{"formula": "CuNb3O8 (P21/c, powder, optical absorption edge)", "source": "experimental", "band gap [eV]": 1.27}
{"formula": "GaAs0.72P0.28 (F-43m, photoluminescence)", "source": "experimental", "band gap [eV]": 1.76}
{"formula": "SnS (Pnma, nanostructure, diffuse reflectance)", "source": "experimental", "band gap [eV]": 1.23}
{"formula": "ZnIn2Se3.2Te0.8 (I-42m, film, optical absorption)", "source": "experimental", "band gap [eV]": 1.6}
{"formula": "SnSe (Pnma, orthorhombic GeS type)", "source": "experimental", "band gap [eV]": 0.9}
{"formula": "NaYS2 (R-3m, band edge in photoluminescence excitation)", "source": "experimental", "band gap [eV]": 4.01}
{"formula": "MgZnO2 (P63mc)", "source": "experimental", "band gap [eV]": 4.5}
{"formula": "MgCr2O4 (Fd-3m, nanostructure)", "source": "experimental", "band gap [eV]": 2.98}
{"formula": "Al0.836In0.164N (P63mc, 291 nm, spectroscopic ellipsometry)", "source": "experimental", "band gap [eV]": 4.02}
{"formula": "Tl0.9In0.9Sn0.1Se2 (I4/mcm, photoconductivity maximum, 300 K)", "source": "experimental", "band gap [eV]": 1.66}
{"formula": "GePb4Se5 (Fm-3m, 300 K)", "source": "experimental", "band gap [eV]": 0.35}
{"formula": "Cu4O3 (I41/amd, film, UV-visible transmission)", "source": "experimental", "band gap [eV]": 1.34}
{"formula": "CsCa2Nb3O10 (Pna21, powder, diffuse reflectance)", "source": "experimental", "band gap [eV]": 3.65}
{"formula": "Al0.34Ga0.66N (P63mc, optical absorption)", "source": "experimental", "band gap [eV]": 4.18}
{"formula": "ZnSb2O6 (P42/mnm, tri-rutile, optical absorption)", "source": "experimental", "band gap [eV]": 3.38}
{"formula": "Gd2Ti2S2O5 (I4/mmm, powder, diffuse reflectance edge)", "source": "experimental", "band gap [eV]": 1.88}
{"formula": "TePb (Fm-3m, film, spectroscopic ellipsometry)", "source": "experimental", "band gap [eV]": 0.3}
{"formula": "InSe (R3m, layered bulk crystal, polytype not specified, optical transmission)", "source": "experimental", "band gap [eV]": 1.35}
{"formula": "Sr3Sc2Cu2S2O5 (I4/mmm, polycrystal, diffuse reflectance, 295 K)", "source": "experimental", "band gap [eV]": 3.3}
{"formula": "Pb3O4 (P42/mbc, powder, optical)", "source": "experimental", "band gap [eV]": 2.1}
{"formula": "Sr(ZnSb)2 (P-3m1, polycrystal, thermal gap from the Seebeck maximum (Goldsmid-Sharp))", "source": "experimental", "band gap [eV]": 0.27}
{"formula": "InSe (P63/mmc, optical absorption edge, 17 K)", "source": "experimental", "band gap [eV]": 1.34}
{"formula": "Cd0.959Ni0.041S (P63mc, film, optical absorption)", "source": "experimental", "band gap [eV]": 2.42}
{"formula": "Ga0.796In0.204As0.173Sb0.827 (F-43m, infrared transmission)", "source": "experimental", "band gap [eV]": 0.55}